Band-gap energy
- Bi4ClI3O4: 1.81 eV
- caesium antimony chloride: 3.0 eV
- cesium europium trichloride (CsEuCl3): 2.91 eV
- Hg3AsS4Cl: 2.41 eV
- cesium hexachloroplatinate (Cs2PtCl6): 2.16 eV
- Hg2Cl2: 3.5 eV